Another example is SrZnSiSe₄, with a forbidden gap of about 1.93 eV.

For Sr₃Ge₂O₄Se₃, Eg = 2.96 eV.

The forbidden gap in BaSe₃ amounts to 1.6 eV.

Na₂ZnSe₂ exhibits a forbidden gap of approximately 2.9 eV.

The forbidden gap of Cd₂P₂Se₆ is 2.28 eV.

The forbidden gap in Hg₃Se₂Br₂ amounts to about 2.22 eV.